With a band gap of 1.0 eV, NbI5 is a semiconductor. Nb21S8 is a metal (Eg = 0 eV). Nb3Cl8 exhibits a band gap of 1.12 eV. Nb4N3 is a metal (Eg = 0 eV). SmNbO4 possesses a band gap of 4.95 eV. LaNb3O9 is a wide-gap material. Its band gap is around 3.22 eV.